| Crystal | Forbidden gap (eV) |
|---|---|
| SrFBiS2 | 1.07 |
| strontium hexaaluminate (SrAl12O19) | 7.6 |
| Sr2ScO3F | 5.38 |
| strontium metaniobate | 4.18 |